Laboratory data

composition, source, value [°C]
"GeTe (R3m): Temperature of the polar rhombohedral (R3m, ferroelectric order) to cubic rocksalt transition in Ge0.6Sn0.4Te, with 40% of Ge replaced by Sn, estimated from a bend in the thermal conductivity (±25 °C); Sn lowers it from about 400 °C in pure GeTe", measured, 175